Going from SnWO4 (α) to Pr2TeO2, the bandgap rises from 1.7 eV to 2.6 eV.

The bandgap in BaO amounts to around 4.0 eV.

The bandgap of Zn(IO3)2 is around 3.9 eV.

$E_g$(SrNbO2N) = 1.8 eV.

The bandgap of Ba3GeO is approximately 0.58 eV.